Values from experiment

As measured, CsMnCl3 (R3m) is found to have a unit cell of a = 7.29 Å, c = 27.48 Å, 28.11 Å³ per atom.
BaNaZr2F11 (I41/a, 293 K) was studied experimentally, and its unit cell equals a = 8.223 Å, c = 23.61 Å, 13.30 Å³ per atom.
As measured, MgO (Fm-3m, 300 K) is found to have a unit cell of a = 4.213 Å, 9.35 Å³ per atom.
As measured, Rb2NaVF6 (Fm-3m) is found to have a unit cell of a = 8.468 Å.